Measured properties

Task: give the experimental result for Y0.995Eu0.005OCl (P4/nmm, 300 K).
Answer: unit cell c = 6.592 Å

Q: What unit cell has been measured for YbSn (P4/mmm)?
A: a = 3.507 Å, c = 4.4 Å, 27.06 Å³ per atom.

Q: What unit cell has been measured for EuPdIn (Pnma)?
A: a = 7.483 Å, b = 4.472 Å, c = 8.535 Å.

Task: give the experimental result for CuRh0.95Mn0.05O2 (R-3m).
Answer: unit cell a = 3.075 Å, c = 17.092 Å

Q: What unit cell has been measured for C9H5FNO2 (P-1, 293 K)?
A: 10.92 Å³ per atom.

Q: What unit cell has been measured for Al2Cu0.1Zn0.9O4 (Fd-3m, nanostructure)?
A: a = 8.054 Å.

Task: give the experimental result for InPH5NO5 (P43212).
Answer: unit cell a = 9.416 Å, c = 11.159 Å, 9.51 Å³ per atom

Task: give the experimental result for Ca0.95La0.05Ti0.95Al0.05SiO5 (C2/c).
Answer: unit cell c = 7.035 Å

Q: What unit cell has been measured for Sb2S3 (Pnma)?
A: a = 11.311 Å, b = 3.839 Å, c = 11.223 Å, 24.37 Å³ per atom.

Q: What unit cell has been measured for C10H10Br4N2Zn (P21/c, 173 K)?
A: a = 7.803 Å, b = 20.594 Å, c = 9.76 Å.

Task: give the experimental result for KBiS2 (R-3m, powder, 293 K).
Answer: unit cell a = 4.13 Å, c = 22.095 Å

Task: give the experimental result for UP2S7 (Fddd, 296 K).
Answer: unit cell a = 8.921 Å, b = 15.198 Å, c = 30.104 Å, 25.51 Å³ per atom

Q: What unit cell has been measured for Bi13O20 (I23)?
A: a = 10.25 Å, 16.32 Å³ per atom.

Q: What unit cell has been measured for AgSbS2 (Fm-3m, 298 K)?
A: a = 5.647 Å.

Q: What unit cell has been measured for Y6FeSb2 (P-62m)?
A: a = 8.158 Å, c = 4.193 Å, 26.85 Å³ per atom.

Task: give the experimental result for EuHI (P4/nmm, powder).
Answer: unit cell a = 4.294 Å

Task: give the experimental result for C12H12Cl4N2Pd (P-1, 193 K).
Answer: unit cell 11.74 Å³ per atom

Task: give the experimental result for SrCeCuS3 (Pnma, powder).
Answer: unit cell a = 11.163 Å, b = 4.097 Å, c = 11.531 Å

Task: give the experimental result for Ag2HC2S2N2Cl (P21/c, 291 K).
Answer: unit cell 17.07 Å³ per atom

Task: give the experimental result for Zr2Al3 (Fdd2).
Answer: unit cell a = 9.601 Å, b = 13.91 Å, c = 5.578 Å

Q: What unit cell has been measured for C10H10Cl4N2Ta (C2/m, 295 K)?
A: 12.64 Å³ per atom.

Task: give the experimental result for PbZr0.5Ti0.5O3 (P4mm).
Answer: unit cell a = 4.031 Å, c = 4.139 Å

Task: give the experimental result for CsB9O14 (P2221).
Answer: unit cell a = 8.753 Å, b = 8.806 Å, c = 15.792 Å, 12.68 Å³ per atom

Task: give the experimental result for Co3Se4 (C2/m).
Answer: unit cell 16.40 Å³ per atom